Some typical values of the band gap are 0 eV for AlNb2 and 0 eV for Nb3Sn2.